Cu0.65Ga0.615Ge0.375S2 is a semiconductor whose bandgap is 2.36 eV.

Another example is Li₂TeS₃, with a bandgap of about 1.95 eV.

The bandgap of dirhodium trisulfide is 0.8 eV.

YMo₆S₈ has a bandgap of 0 eV. It is a metal.

The conduction band of Li₂MnSn₃S₈ lies 1.28 eV above its valence band.

Ag₇PbP₃S₁₂ exhibits a bandgap of about 2.09 eV.

BiCuSO has a bandgap of about 1.07 eV.

NaSnAsS₄ and Ag₂CdSiS₄ have bandgaps of 2.17 and 2.56 eV, respectively.

Another example is CdYb₂S₄, with a bandgap of approximately 2.5 eV.